Q: What formation enthalpy has been measured for LiBr (Fm-3m, 298 K)?
A: -351 kJ/mol.